CeGa2 is a metal, with no band gap. GaHf2 is a metallic conductor, and has no band gap. The accepted value for the band gap of LiGa0.55In0.45Te2 is 1.84 eV. Zn0.12Mn0.88Ga2Se4 possesses a band gap of 2.65 eV. Li5GaSe4 is characterized by a band gap of 3.2 eV. The conduction band of CuAl0.5Ga0.5O2 lies approximately 2.84 eV above its valence band. CuGaSe0.75Te1.25 is known to have a band gap of about 1.44 eV. It takes about 2.31 eV to lift an electron across the band gap of AgAl0.2Ga0.8O2. Consider Zn3Ga2Te6, which has a band gap of 1.53 eV. Digallium trisulfide has a 2.84 eV band gap.